## NdPO4 (P21/c, polycrystal)
Measured results
bulk modulus: 127 GPa

## Dy2O3 (Ia-3, powder)
Measured results
bulk modulus: 144 GPa

## Ca5P3O12.025F0.975H0.025 (P63/m)
Measured results
bulk modulus: 97.9 GPa

## KI (Fm-3m, 295 K)
Measured results
bulk modulus: 12 GPa

## GeO2 (Pbcn, powder)
Measured results
bulk modulus: 256 GPa

## KFe4Sb12 (Im-3, powder, filled skutterudite, 300 K)
Measured results
bulk modulus: 77 GPa

## RbCoF3 (Pm-3m)
Measured results
bulk modulus: 80 GPa

## Sb2Te3 (R-3m, powder, alpha, rhombohedral)
Measured results
bulk modulus: 36.1 GPa

## Dy (P63/mmc)
Measured results
bulk modulus: 40.5 GPa

## Co(IO3)2 (P21, powder)
Measured results
bulk modulus: 29.8 GPa

## UAl3Ni2 (P6/mmm, powder, 295 K)
Measured results
bulk modulus: 150 GPa

## Ca2TiSiO6 (Fm-3m)
Measured results
bulk modulus: 185 GPa